Table 9. Bandgap of some solids
Material	E_g (eV)
KV3Sb5	0
KHgSb	0.2
K2EuGeSe5	1.84
K3Ta3Si2O13	4.1